| Crystal | Bandgap (eV) |
|---|---|
| holmium(III) oxide (Ho2O3) | 5.3 |
| CBTi | 3.36 |
| lanthanum scandium oxide (LaScO3) | 6.0 |
| Bi3SbO7 | 2.71 |